YFe2SiC is metallic, so its band gap is 0 eV. The band gap in Sr2FeGe2S6O amounts to 2.24 eV.